The accepted value for the bandgap of Ga2Se0.6Te2.4 is approximately 1.2 eV. GaMo3 has no bandgap: it is a metal. Fe0.17ZrSe2 is a narrow-gap material whose bandgap is approximately 0.43 eV. For Ni0.5Zn0.5Fe2O4, the bandgap is 2.02 eV.